Bandgap
- KF: 10.8 eV
- K2PdCl4: 1.83 eV
- K2Au2SnS4: 2.78 eV
- K2SrTa2O7: 3.8 eV
- K3AgSn3Se8: 1.8 eV
- KCu3S2: 1.46 eV
- K2Ag2Sn2S6: 2.43 eV
- KH2PO4: 7.0 eV
- K2La2Ti3O10: 3.6 eV
- KVO3: 3.1 eV